Table 7. Forbidden gap of some solids
Material	$E_g$ (eV)
CeCd₃P₃	0.75
Pb0.1Cd0.9I2	2.96
CdSnSCl₂	2.87
Cd	0
Cd₃P₂	0.55
Zn₅CdSe₆	2.43
Cd₅Te₄Se	1.43
Zn0.11Cd0.89Se	1.82
CeRh₃	0
CeIn₃	0